IrSb₂ possesses a bandgap of approximately 0.98 eV.

Another example is Cs3Sb0.48Bi1.52Cl9, with a bandgap of about 2.88 eV.

Take the bandgap of caesium antimony bromide to be 2.36 eV.

The conduction band of SbNbO₄ lies 3.1 eV above its valence band.